Ba2As2Se5
Bandgap: 1.45 eV

RbEr2AsS7
Bandgap: 2.42 eV

B12As2
Bandgap: 3.47 eV

Th3As4
Bandgap: 0.43 eV